Eu(CdSb)₂ is known to have a band gap of 0.52 eV.

K₂Cd(SeO₃)₂ is a wide-gap material. Its band gap is 4.77 eV.